How wide is the band gap in CH₄N₂O? It's about 6.18 eV. RbH₃(SeO₃)₂ has a band gap of around 4.84 eV.